CaFeSeO (Pnma)
Band gap: 1.83 eV

BaTaO2N
Band gap: 1.8 eV